Band gap
- SiMo₃: 0 eV
- MoAl₂: 0 eV
- Be₂₂Mo: 0 eV
- Ni₂Mo₃O₈: 1.7 eV
- NaEr(MoO₄)₂: 3.69 eV
- ZnMoO₄: 3.22 eV